| Material | $E_g$ (eV) |
|---|---|
| NiCo2S4 | 0 |
| CoU6 | 0 |
| Co2Nb | 0 |
| CrCl3 | 3.0 |
| Cr3B2 | 0 |
| CrAg(PS3)2 | 1.32 |
| CrAs | 0 |
| NiCr2O4 | 1.8 |
| Cr2S3 | 0.9 |
| GdCrO3 | 3.21 |